Reported measurements

## Nb3Rh0.9Co0.1 (Pm-3n)
Measured results
unit cell: a = 5.13 Å

## Na2ZnV2O7 (P-421m, powder)
Measured results
unit cell: a = 8.27 Å

## K2Li14Zr3O14 (Immm)
Measured results
unit cell: a = 7.24 Å, b = 7.76 Å, c = 12.45 Å, 10.6 Å³ per atom

## ZnCu2GeTe4 (I-42m, powder)
Measured results
unit cell: a = 5.99 Å

## PdTe0.60Bi0.40 (P63/mmc)
Measured results
unit cell: a = 4.19 Å, c = 5.68 Å

## Cs2CdGe3S8 (P212121, 293 K)
Measured results
unit cell: a = 7.42 Å, b = 12.51 Å, c = 17.08 Å, 28.3 Å³ per atom

## Li2Ce2Ge3 (Cmcm, 200 K)
Measured results
unit cell: a = 4.47 Å, b = 18.83 Å, c = 6.94 Å, 20.9 Å³ per atom

## BaGd2PdO5 (P4/mbm)
Measured results
unit cell: a = 6.61 Å, c = 5.87 Å, 14.2 Å³ per atom

## UH16C5S2N2O11 (P-1, 150 K)
Measured results
unit cell: 9.0 Å³ per atom

## TiBr4 (Pa-3)
Measured results
unit cell: a = 11.26 Å, 35.7 Å³ per atom

## Ca2InN (Cmcm)
Measured results
unit cell: a = 3.53 Å, b = 20.2 Å, c = 4.97 Å

## Ce2Si2O7 (P21/c, 298 K)
Measured results
unit cell: 14.1 Å³ per atom

## Y2GeO5 (C2/c, powder, 300 K)
Measured results
unit cell: b = 6.83 Å

## Nd5.68W0.75Mo0.25O12 (Fm-3m, cubic defect fluorite 2x2x2 superstructure, 295 K)
Measured results
unit cell: a = 10.93 Å

## C5H4O4 (Cmcm, 150 K)
Measured results
unit cell: a = 9.72 Å, b = 9.21 Å, c = 6.04 Å, 10.4 Å³ per atom

## GaCoC2N3F5 (Imma, 296 K)
Measured results
unit cell: a = 7.34 Å, b = 9.02 Å, c = 9.39 Å, 13.0 Å³ per atom

## BaMn2As2 (I4/mmm, ThCr2Si2-type tetragonal)
Measured results
unit cell: a = 4.16 Å, c = 13.45 Å

## Ni1.5Mn1.5Sn (Fm-3m, 295 K)
Measured results
unit cell: a = 6.06 Å

## Pr6Fe13Pb (I4/mcm)
Measured results
unit cell: a = 8.11 Å, c = 23.57 Å, 19.4 Å³ per atom

## Sc0.88V0.12N0.86O0.14 (Fm-3m, along c)
Measured results
unit cell: a = 4.5 Å

## C8H10CdK2N2 (C2/c, 170 K)
Measured results
unit cell: 14.4 Å³ per atom

## VFe (Pm-3m)
Measured results
unit cell: a = 2.91 Å, 12.3 Å³ per atom

## CsGaCl4 (Pnma)
Measured results
unit cell: a = 11.66 Å, b = 7.16 Å, c = 9.41 Å, 32.7 Å³ per atom

## UMo3B7 (Pnma, 295 K)
Measured results
unit cell: a = 11.03 Å, b = 3.1 Å, c = 12.79 Å

## Na3InS3 (C2/c)
Measured results
unit cell: 25.0 Å³ per atom

## La4Ni3O10 (P21/c, 200 K)
Measured results
unit cell: c = 5.42 Å

## La2BrCN3 (Cmmm, 293 K)
Measured results
unit cell: a = 13.62 Å, b = 9.69 Å, c = 3.97 Å

## NiCrO4 (Cmcm, powder)
Measured results
unit cell: a = 5.48 Å, b = 8.24 Å, c = 6.15 Å

## Ag (Fm-3m, film, 46 nm)
Measured results
unit cell: a = 4.09 Å

## TlSbF4 (P21/c)
Measured results
unit cell: 18.0 Å³ per atom

## YCo2B2 (I4/mmm, powder)
Measured results
unit cell: a = 3.56 Å, c = 9.36 Å

## SrPo (Fm-3m)
Measured results
unit cell: a = 6.8 Å, 39.2 Å³ per atom